Reported measurements

- K2CuC2O6 (Fdd2): unit cell (measured) a = 11.43 Å, b = 17.66 Å, c = 6.15 Å, 14.1 Å³ per atom
- URu2Si2 (I4/mmm, body-centred tetragonal, 4.2 K): unit cell (measured) a = 4.12 Å, c = 9.58 Å
- BaLiBO3 (P21/c): unit cell (measured) 12.0 Å³ per atom
- CaH4SO6 (C2/c, 300 K): unit cell (measured) 10.3 Å³ per atom
- La2Sn5Rh3 (Ibam): unit cell (measured) a = 10.76 Å, b = 12.91 Å, c = 6.37 Å, 22.1 Å³ per atom
- C9H10 (P-1, 291 K): unit cell (measured) 9.2 Å³ per atom
- TlFeF3 (Pm-3m): unit cell (measured) a = 4.19 Å
- LuRh2 (Fd-3m): unit cell (measured) a = 7.36 Å, 16.6 Å³ per atom